Table 8. Band-gap energy of some solids
Material	E_g (eV)
Na2SrGeS4	3.8
NaFe(WO4)2	2.3
Na4SnS4	3.25
NaInSnS4	2.4